For Pb2BO3Br, E_g = 3.33 eV.

BiOBr0.125I0.875 possesses a bandgap of 1.75 eV.

With a bandgap of approximately 1.95 eV, Ag6PS5Br is a semiconductor.

With a bandgap of approximately 3.4 eV, CsPb2Br5 is a wide-gap material.

E_g(Cs2SnI3.18Br2.82) = 1.52 eV.

The accepted value for the bandgap of SrIBr is 5.7 eV.

Another example is CdBr2, with a bandgap of 4.5 eV.

LiBr (E_g = 7.6 eV) is an insulator.

It takes 4.23 eV to lift an electron across the bandgap of PbBr2.

With a bandgap of around 1.5 eV, BiSeBr is a semiconductor.